formula, source, value [eV/atom]
"Cu (Fm-3m): Enthalpy of mixing of the disordered fcc Cu-Pt solid solution with 75 at.% Pt, per atom of alloy, from pure solid Cu and Pt (negative is exothermic)", lab-measured, -0.0723
"Cu (Fm-3m, 1350 K): Mixing enthalpy of disordered fcc Cu-Pd with 50 at.% Pd at 1350 K, per atom of alloy, relative to pure solid Cu and Pd (negative is exothermic)", lab-measured, -0.11088